AgGaSiSe4 has a 2.63 eV band gap.

CoGa2O4 is a wide-gap material whose band gap is approximately 3.55 eV.

GaTe0.6Se0.4 (Eg = 1.78 eV) is a semiconductor.

Ga0.917In0.083As0.079Sb0.921's band gap is 0.62 eV.